The bandgap of CrPS₄ (C2) is about 2.0 eV. The conduction band of zinc silicon diphosphide lies around 2.1 eV above its valence band. For ScV0.3P0.7O4, E_g = 3.94 eV. Zirconium ruthenium phosphide is a metallic conductor, and has no bandgap. MoRuP has no bandgap: it is a metal. NdOs₄Sb₁₂ is a metallic conductor, and has no bandgap.